Table 6. Bandgap of some solids
Material	Eg (eV)
Na2In2GeS6	3.17
Na	0
NaBiMoWO8	3.24
Na3C3N3O3	5.06
NaSbTe2	0.47
Na3BiO4	2.61